| Material | Eg (eV) |
|---|---|
| C2H8CdI2N4S2 | 3.83 |
| C8H22N2OBi2I8 | 1.91 |
| manganese(II) carbodiimide (MnCN2) | 3.4 |
| Sr3.00N0.92O0.060Sb1.00 | 1.15 |
| Sr2Si5N8 | 4.68 |
| Ni3ZnN | 0 |